CsSnBr2.01Cl0.99 possesses a bandgap of 2.1 eV.

Cesium magnesium chloride is an insulator. Its bandgap is around 8.5 eV.

For Cs2BiAgBr6, the bandgap is around 2.19 eV.

For tricesium antimonide (Cs3Sb), the bandgap is approximately 1.6 eV.

Caesium triiodide (CsI3) has a bandgap of 1.79 eV.

Cs2Mo12Se14 has a bandgap of 0 eV. It is a metal.